| Material | E_g (eV) |
|---|---|
| IrSiZr | 0 |
| TaIrSn | 2.4 |
| IrGe | 0 |
| IrZn2 | 0 |
| UIr2Zn20 | 0 |
| IrLaSi2 | 0 |